For Nb3Be, the band gap is zero.

Take the band gap of Rb7NbAs4 to be 1.8 eV.

Nb4N3 has a band gap of 0 eV. It is a metal.

Sr2CrNbO6 is a semiconductor with a band gap of 2.36 eV.